Reported measurements

Ta (Im-3m) | measured | bulk modulus 200 GPa
Tm2O3 (Ia-3, nanostructure, cubic C-type) | measured | bulk modulus 143.1 GPa
Au0.25Pd0.75Te2 (P-3m1) | measured | bulk modulus 63 GPa
FeSi (P213, B20) | measured | bulk modulus 176 GPa
SnO2 (Pa-3, powder) | measured | bulk modulus 252 GPa
Ge3N4 (Fd-3m) | measured | bulk modulus 322 GPa
Cu3N0.98O0.05 (Pm-3m) | measured | bulk modulus 114 GPa
CaFe4Sb12 (Im-3, powder, filled skutterudite, 300 K) | measured | bulk modulus 87 GPa
CaAl4O7 (C2/c) | measured | bulk modulus 123 GPa
Mg2TiO4 (Fd-3m, powder, cubic inverse spinel, 300 K) | measured | bulk modulus 166 GPa
Dy (P63/mmc) | measured | bulk modulus 40.5 GPa
LaAlNi4 (P6/mmm, 0 K) | measured | bulk modulus 129.2 GPa
MgH22SO15 (P-1, powder) | measured | bulk modulus 19.9 GPa
Ti2AlN (P63/mmc, powder) | measured | bulk modulus 169 GPa
Pt0.33Rh0.67 (Fm-3m) | measured | bulk modulus 259 GPa
Fe2SiO4 (Fd-3m, polycrystal, 96.5% dense) | measured | bulk modulus 193 GPa
LaS (Fm-3m, powder) | measured | bulk modulus 89 GPa
GaN (P63mc) | measured | bulk modulus 202.4 GPa
Ti3SiC2 (P63/mmc, polycrystal) | measured | bulk modulus 187 GPa
NbO2 (I41/a, powder, distorted rutile (alpha)) | measured | bulk modulus 230 GPa
Sb2O3 (Pccn, powder, orthorhombic beta (valentinite), 300 K) | measured | bulk modulus 40 GPa
Zn2V2O7 (C2/c, powder) | measured | bulk modulus 58 GPa
CaB6 (Pm-3m, powder) | measured | bulk modulus 170 GPa
YbMg2Bi2 (P-3m1) | measured | bulk modulus 37.6 GPa